Experiments find that Bi2Te3 (R-3m, in the basal plane, subtracted, 300 K) has a thermal conductivity of 1.37 W/(m K).
Experiments find that TiS3 (P21/m, polycrystal, 95% dense, 325 K) has a thermal conductivity of 3.7 W/(m K).
Experiment gives Sc2O3 (Ia-3, 295 K) a thermal conductivity of 16.5 W/(m K).
Experiment gives ZnS (F-43m, polycrystal, 99.99% dense, 300 K) a thermal conductivity of 18.6 W/(m K).